The accepted value for the energy gap of Ba₄SiSb₂Se₁₁ is approximately 1.43 eV. Ti₃Se₄ has no energy gap: it is a metal. Cu1.93Zn0.98Si1.03Se4 possesses an energy gap of 2.22 eV. Ag₈SiSe₆ is a semiconductor. Its energy gap is around 0.97 eV.